Experimental results

compound	value (measured) [K]
LaGaO3 (R-3c, powder): Temperature of the orthorhombic (Pnma) to rhombohedral (R-3c) transition with 0.1% of La replaced by Eu; it rises with Eu content from about 418 K in pure LaGaO3 (DSC value in the paper's results section; its conclusion gives 456 K instead)	428